What is the band gap of Rb1.54Cu0.77Ti7.23O16? It is 2.35 eV.

The conduction band of Ba2In2O5 lies about 2.94 eV above its valence band.

Consider Na2W4O13, which has a band gap of 3.1 eV.

TiOF2's band gap is approximately 2.97 eV.

La2Mo3O12 possesses a band gap of approximately 3.6 eV.

Na2Ti6O13 ($E_g$ = 3.5 eV) is a wide-gap material.

Mg2YVO6's band gap is 2.9 eV.

TbO2's band gap is around 2.0 eV.

CuNbO3 (monoclinic) is known to have a band gap of about 2.0 eV.

The band gap of PrScO3 is about 4.74 eV.